SnSe₂ and SnZrSe₃ have energy gaps of 1.0 and 1.07 eV, respectively. TlNi₂Se₂ is a metallic conductor, and has no energy gap. TaSSe has no energy gap: it is a metal. LaFS0.81Se0.19 is characterized by an energy gap of about 2.53 eV. The conduction band of NbAgSe₂O₇ lies about 3.12 eV above its valence band.